Table 1. Band gap of some solids
Material	E_g (eV)
AlSnBO4	3.73
BaHgSnS4	2.77
tin monosulfide (SnS)	1.08
barium stannate (BaSnO3)	3.1
Sn3Th	0
Tl2Sn(AsSe3)2	1.08